Fe2Ge2La has no band gap: it is a metal.

Consider iron diphosphide, which has a band gap of about 0.37 eV.

With a band gap of about 2.21 eV, gadolinium ferrite is a semiconductor.

For iron thiosilicate (Fe2SiS4), $E_g$ = 1.54 eV.

Iron monosilicide (FeSi) exhibits a band gap of 0.06 eV.

For Ca3Fe2Cl2O5, the band gap is 2.08 eV.